Table 6. Bandgap of some solids
Material	E_g (eV)
CsCdYSe3	2.54
cesium antimony chloride	3.0
Cs2AgBr2I	3.53
Cs2HgSe2	2.9
Cs3Bi1.2Sb0.8Br9	2.47
caesium iodate	4.2
Cs2MgGe3Se8	2.04
CsPbBr0.3Cl2.7	2.86
Cs3Bi0.4Sb1.6Br9	2.47
Cs3Sb1.48Bi0.52Cl9	2.83